Reported measurements

composition	unit cell (experimental)
FePO4 (P3121)	a = 5.039 Å, c = 11.412 Å, 13.94 Å³ per atom
InNi21B20 (Pm-3m, 80 K)	a = 7.166 Å, 8.76 Å³ per atom
EuBr3 (Cmcm, powder)	a = 4.012 Å
RhNbO4 (P42/mnm)	a = 4.702 Å
GdRu4Sn6 (I-42m)	a = 6.852 Å
Ba2UAs2O10 (P21/c, 293 K)	16.77 Å³ per atom
Mo0.99Nb0.01Se2 (P63/mmc)	a = 3.292 Å, c = 12.913 Å
Th2S3 (Pnma)	a = 10.99 Å, b = 3.96 Å, c = 10.85 Å, 23.61 Å³ per atom
Pd7Se2 (P21/c)	15.46 Å³ per atom
C8H5ClN4 (P-1, 187 K)	11.48 Å³ per atom
C20H16Cl4Cu4N4 (P-1, 293 K)	a = 7.425 Å, b = 9.423 Å, c = 9.496 Å
H15C6N2Cl (P21/c, 296 K)	9.06 Å³ per atom
CsMnFeF6 (Fd-3m)	a = 10.546 Å
Cr1.04Au3.96 (I4/m)	a = 6.398 Å, c = 4.046 Å
VFe1.10Sb (F-43m, 300 K)	a = 5.827 Å
EuS2 (P21/c, 293 K)	c = 7.909 Å
ScAs (Fm-3m)	a = 5.464 Å, 20.39 Å³ per atom
Ga9Rh2 (Pc)	16.40 Å³ per atom
BaTiO3 (P4mm, 298 K)	a = 3.99 Å, c = 4.023 Å, 12.81 Å³ per atom
Ca3WO6 (P21/c, powder)	a = 5.546 Å, b = 5.809 Å
Ta0.25Mo0.75B2 (P6/mmm)	a = 3.081 Å
DyZn3 (Pnma)	a = 6.7 Å, b = 4.398 Å, c = 10.06 Å, 18.53 Å³ per atom
Sr3P6N8O6 (P-3, 293 K)	a = 7.297 Å, c = 6.026 Å, 12.08 Å³ per atom
C10H8N2O2S (P-1, 100 K)	10.55 Å³ per atom
KFeAs2O7 (P-1)	a = 7.662 Å, b = 8.402 Å, c = 10.1 Å
Ca12Al14O33 (I-43d, cubic mayenite)	a = 11.99 Å
UGeS (P4/nmm)	a = 3.811 Å, c = 8.305 Å, 20.11 Å³ per atom
ZnS (P63mc, film)	a = 3.82 Å, c = 6.25 Å
V2ZnO4 (Fd-3m, polycrystal, 300 K)	a = 8.413 Å
GdN (Fm-3m)	a = 4.974 Å
GeBi6Te10 (R-3m, powder, 300 K)	a = 4.357 Å, c = 101.918 Å
YbBrO (P4/nmm)	a = 3.785 Å, c = 8.309 Å, 19.84 Å³ per atom